| formula | value [1], measured |
|---|---|
| Pt (Fm-3m, film): Gauge factor (ΔR/R)/ε of Pt film lines strained along one in-plane direction (not biaxially) by bending to 1% strain: relative change in electrical resistance per unit strain, including the change in dimensions; positive means that resistance rises under tension | 4.45 |
| LaCrGe3 (P63/mmc): Approximate ratio of the magnitudes of the magnetic anomalies in thermal expansion, along c over in-plane, at the ferromagnetic transition (89.5 K); on cooling into the ferromagnetic state c lengthens and a shrinks | 3 |